Measured properties

BaPtP (P213, ceramic, cubic LaIrSi-type, calorimetric) | measured | Debye temperature 227 K
Y3Pt (Pnma, ceramic, cementite Fe3C-type orthorhombic, calorimetric) | measured | Debye temperature 180 K
SrTiO3 (I4/mcm, calorimetric) | measured | Debye temperature 515 K
YV2Al20 (Fd-3m, ceramic, CeCr2Al20-type cubic, calorimetric) | measured | Debye temperature 516 K
NaI (Fm-3m, elastic) | measured | Debye temperature 167 K
TiNiSn (F-43m, calorimetric) | measured | Debye temperature 417 K
Ba0.92Ni4Sb6.7Sn5.3 (Im-3, calorimetric) | measured | Debye temperature 265 K
Ca3(CoO3)2 (R-3c, calorimetric) | measured | Debye temperature 415 K
V (Im-3m, from the low-temperature heat capacity) | measured | Debye temperature 382 K
Mn3Si2Te6 (P-31c, trigonal, calorimetric) | measured | Debye temperature 159 K
La(SiRu)2 (I4/mmm, polycrystal, calorimetric) | measured | Debye temperature 320 K
TiAl3 (I4/mmm, elastic, 295 K) | measured | Debye temperature 681 K